{"formula": "Sr2Nb2O7 (Cmc21)", "source": "experimental", "elastic constant C22 [GPa]": 139}
{"formula": "MgSiO3 (Pbca)", "source": "experimental", "elastic constant C22 [GPa]": 233}
{"formula": "Ba2YCu3O7 (Pmmm)", "source": "experimental", "elastic constant C22 [GPa]": 268}